In the laboratory, KErF4 (P31, 293 K) shows a unit cell of a = 14.128 Å, c = 10.158 Å, 16.26 Å³ per atom.
According to lab measurements, YbMnGe (C2/m) has a unit cell of a = 10.597 Å, b = 3.901 Å, c = 6.778 Å.
In the laboratory, MnGaPt (P63/mmc, 300 K) shows a unit cell of a = 4.334 Å, c = 5.583 Å.
According to lab measurements, CuCrO2 (R-3m, delafossite, hexagonal setting, 300 K) has a unit cell of a = 2.976 Å, c = 17.11 Å.
In the laboratory, LiCoPO4 (Pnma, 298 K) shows a unit cell of a = 10.193 Å, b = 5.92 Å, c = 4.696 Å, 10.12 Å³ per atom.
In the laboratory, CuH4C4O6 (P21212, 200 K) shows a unit cell of a = 4.981 Å, b = 11.751 Å, c = 8.969 Å, 8.75 Å³ per atom.
In the laboratory, C4HN5 (P21/c, 200 K) shows a unit cell of a = 6.016 Å, b = 11.217 Å, c = 7.562 Å.
In the laboratory, Sr4Al6SO16 (I-43m) shows a unit cell of a = 9.4 Å, 15.38 Å³ per atom.
In the laboratory, ZrH2 (I4/mmm) shows a unit cell of a = 3.506 Å, c = 4.455 Å, 9.13 Å³ per atom.
According to lab measurements, Cd3Au (P63cm) has a unit cell of a = 8.147 Å, c = 8.511 Å, 20.38 Å³ per atom.
In the laboratory, Er (P63/mmc) shows a unit cell of a = 3.559 Å, c = 5.587 Å, 30.64 Å³ per atom.
According to lab measurements, SrZn11 (I41/amd, 298 K) has a unit cell of a = 10.749 Å, c = 6.899 Å, 16.61 Å³ per atom.
In the laboratory, Mn2O2F9 (C2/c) shows a unit cell of 12.57 Å³ per atom.
According to lab measurements, Nd2Fe2Se2O3 (I4/mmm, powder) has a unit cell of a = 4.03 Å.
According to lab measurements, Cu1.5Zn0.5P2O7 (C2/m) has a unit cell of a = 6.79 Å, b = 8.158 Å, c = 4.558 Å.
In the laboratory, CsVF6 (R-3, powder) shows a unit cell of c = 8.04 Å.
According to lab measurements, ZrSbIr (F-43m, polycrystal, 295 K) has a unit cell of a = 6.292 Å.
According to lab measurements, C4H2N (P21/c, 293 K) has a unit cell of 11.77 Å³ per atom.
In the laboratory, C2H7O5NSe (P21/c) shows a unit cell of 9.31 Å³ per atom.
In the laboratory, La2MnFeO6 (Pnma) shows a unit cell of a = 5.51 Å, b = 7.81 Å, c = 5.54 Å.
According to lab measurements, Zn2TiO4 (P4122, powder) has a unit cell of a = 6.007 Å, c = 8.415 Å.
In the laboratory, IrBr3 (C2/m) shows a unit cell of 25.96 Å³ per atom.
In the laboratory, KRb2MoF6 (Fm-3m) shows a unit cell of a = 8.911 Å, 17.69 Å³ per atom.
According to lab measurements, Si3Rh5 (Pbam) has a unit cell of a = 5.32 Å, b = 10.13 Å, c = 3.9 Å.